Experiment gives CuCl (F-43m) a hole mass of 2 m_e.
Experiments find that Si (Fd-3m, heavy holes) has a hole mass of 0.49 m_e.
Experiments find that LuNiSb (F-43m, 300 K) has a hole mass of 1.2 m_e.
Experiment gives Pb0.9Sn0.1Se (Fm-3m, transverse, 4.2 K) a hole mass of 0.013 m_e.
Experiment gives Pb0.75Sn0.25Se (Fm-3m, 4.2 K) a hole mass of 0.024 m_e.
Experiments find that NiSi2.98B0.02P4 (I-42m, 300 K) has a hole mass of 3.5 m_e.